Table 5. Band-gap energy of some solids
Material	$E_g$ (eV)
Cs3Bi0.8Sb1.2Br9	2.45
Bi2TeO5	3.21
Lu2O2Bi	0
Cs3(Sb0.43Bi0.57)2Br9	2.11
Bi2InNbO7	2.7
Al2Ag2Bi2S3Cl8	2.2